NiSi (Pnma) by measurement -> formation enthalpy -86.3 kJ/mol